Table 8. Band gap of some solids
Material	Eg (eV)
Ca₃SiO	0.87
nickel(II) aluminate	3.34
SnI₂(O₃F)₂	4.08
BT4	3.7
chromium tantalate	2.82
cobalt gallate	3.55
BaZnBO₃F	5.56
Sr₂CoGe₂S₆O	2.77
strontium yttrium tantalate	4.7
Sr₁₈Ge₉O₅S₃₁	3.61